NbSi₂
Band-gap energy: 0 eV

CsNbWO₆
Band-gap energy: 3.5 eV